Nb₂O₅
Band gap: 3.4 eV

Nb0.6Ir0.4
Band gap: 0 eV

Sr₂CrNbO₆
Band gap: 2.36 eV

NbB
Band gap: 0 eV

Bi₂GaNbO₇
Band gap: 2.75 eV

CsNdNb₂O₇
Band gap: 3.64 eV

Nd
Band gap: 0 eV

NdGa₂
Band gap: 0 eV

NdGaO₃
Band gap: 3.8 eV

NdCrO₃
Band gap: 3.1 eV